Band gap
- PbCrO4: 2.3 eV
- TmV2BiO8: 2.61 eV
- SmHfO2N: 2.85 eV
- Sr0.97La0.03TiO3: 3.12 eV
- Lu0.5Nd0.5VO4: 3.65 eV
- Bi2CrO6: 2.05 eV